Bandgap
- Cs2Ag2SnS4: 2.72 eV
- Cs2Sn2S6: 2.44 eV
- Cs2CdGe3Se8: 2.49 eV
- Cs2In2Cl6: 3.0 eV
- Cs2SnI5.28Cl0.72: 1.38 eV
- CsSnBr2.01Cl0.99: 2.1 eV